Pb3.0SBr1.2I2.8
Band-gap energy: 2.26 eV

Cu₃DyS₃
Band-gap energy: 1.6 eV

Cs₂HgGe₃S₈
Band-gap energy: 3.27 eV

Ba₂SnS₅
Band-gap energy: 2.38 eV

Ag₂ZnGeS₄
Band-gap energy: 2.5 eV

InCuSnS₄
Band-gap energy: 1.52 eV